Hg3AsSe4Br
Energy gap: 2.1 eV

K2SnAs2S6
Energy gap: 1.89 eV